The band gap in CaGdAlO4 amounts to 4.5 eV. Going from Bi2O2(OH)(NO3) to Tm2O3, the band gap rises from 3.24 eV to 5.4 eV. Ca5Mg4(VO4)6 exhibits a band gap of about 2.59 eV. Take the band gap of Be3Al2Si6O18 to be approximately 8.9 eV. With a band gap of around 2.9 eV, Sn3O4 is a semiconductor. Lu2SiO5 exhibits a band gap of 6.6 eV. Ba2ZrTiO6 has a band gap of 3.3 eV. What is the band gap of LiH3(SeO3)2? It is approximately 4.9 eV. Ti0.875V0.125O2 is a semiconductor whose band gap is about 2.59 eV.